Laboratory data

Re2N (P63/mmc, powder) | experimental | unit cell a = 2.83 Å, c = 9.88 Å
FePH4NO4F (Pna21) | experimental | unit cell a = 12.99 Å, b = 6.47 Å, c = 10.64 Å, 9.3 Å³ per atom